| Material | E_g (eV) |
|---|---|
| SrNb₂V₂O₁₁ | 2.01 |
| LiBi₄Nb₃O₁₄ | 3.0 |
| NbS₂ | 0 |
| Ba₅Nb₄O₁₅ | 3.8 |
| Sr₂Nb₂O₇ | 3.9 |
| Nb₃Al | 0 |
| Ba₃LaNb₃O₁₂ | 4.07 |
| NbMg₂ | 0 |
| Nb₂Ru₃ | 0 |
| Nb0.6Ru0.4 | 0 |